Take the energy gap of Na2ZnSnS4 to be 3.1 eV. ZnYb2S4 is characterized by an energy gap of about 2.5 eV. What is the energy gap of K2Mg0.5Zn2.5Se4? It is 3.06 eV. How wide is the energy gap in Zn4B6O13? It's approximately 5.8 eV. Take the energy gap of ZnTe to be 2.26 eV. The valence and conduction bands of Ag2ZnSiS4 are separated by about 3.28 eV. How wide is the energy gap in BiZn2VO6? It's 2.4 eV. For ZnSc2Se4, E_g = 1.35 eV. Another example is CsZnHoTe3, with an energy gap of 2.12 eV. Another example is Li2ZnGeS4, with an energy gap of about 4.07 eV.